Ba₃ScInO₅Cu₂S₂ exhibits a band gap of 2.41 eV.

In₂S₃ (Eg = 2.0 eV) is a semiconductor.